| Material | Bandgap (eV) |
|---|---|
| Ti4Co2O | 0 |
| silver aluminium oxide (AgAlO2) | 2.95 |
| samarium cuprate | 1.2 |
| Ca2InSbO6 | 4.5 |
| SmInO3 | 4.12 |
| cupric tungstate | 2.3 |
| bismuth nickelate | 1.1 |
| nickel aluminum oxide | 3.34 |
| LaZrO2N | 2.8 |
| Zn0.5Mg0.5Ga2O4 | 4.75 |